Gap
- OsSi: 0.34 eV
- OsP₄: 0.4 eV
- LaOs₂: 0 eV
- B₂OsSc: 0 eV
- Ca₂Os₂O₇: 0.24 eV
- AsOsZr: 0 eV
- PrOs₄P₁₂: 0 eV
- CeOs₂: 0 eV
- PrOs₄As₁₂: 0 eV
- Os₃Th₇: 0 eV